The energy gap is 0 eV for YbPd₂Sn, 1.3 eV for Cu2ZnSn0.8Si0.2Se4, 3.33 eV for Cs2SnBr4.25Cl1.75, 3.87 eV for Cs2SnCl5.6Br0.4, 2.38 eV for Li₂SnS₃ and 0 eV for Ni₃Sn.